| Crystal | E_g (eV) |
|---|---|
| La2TiZnO6 | 3.9 |
| La5As2S9Cl3 | 2.87 |